SrAlSi has a band gap of 0 eV. It is a metal.

Another example is Sr5Ta4O15, with a band gap of 4.75 eV.

Pb0.94Sn0.06Se0.94Te0.06 (E_g = 0.16 eV) is a narrow-gap material.

Sn7Ru3 is a metal, with no band gap.